Values from experiment

When SrNiO3 (P63/mmc) is measured, the unit cell is a = 5.355 Å, c = 4.86 Å. When LuTbV2O8 (I41/amd) is measured, the unit cell is a = 7.101 Å, c = 6.28 Å. Researchers measured Sm2Fe2O3Se2 (I4/mmm) and found that its unit cell is a = 3.998 Å. When CsPbI3 (Pnma, film) is measured, the unit cell is a = 8.77 Å, b = 12.41 Å, c = 8.59 Å. When Cs2UPd3Se6 (Fmmm, 100 K) is measured, the unit cell is a = 10.103 Å, b = 15.505 Å, c = 17.55 Å, 28.64 Å³ per atom. When HfVGe (I4/mmm) is measured, the unit cell is c = 14.34 Å. When K2CdSe2O6 (R-3m, 298 K) is measured, the unit cell is a = 5.697 Å, c = 18.949 Å, 16.14 Å³ per atom. Researchers measured C34H24S2 (C2/c, 93.1 K) and found that its unit cell is a = 27.808 Å, b = 5.522 Å, c = 17.863 Å. When Er2FeC4 (Ibam, polycrystal) is measured, the unit cell is b = 9.426 Å. Researchers measured MoRh2O6 (P42/mnm) and found that its unit cell is a = 4.606 Å, c = 9.063 Å, 10.68 Å³ per atom. Researchers measured ZnCu2GeTe4 (I-42m, powder) and found that its unit cell is c = 11.85 Å. Researchers measured NdRh6Si4 (P-6m2) and found that its unit cell is a = 6.984 Å, c = 3.778 Å.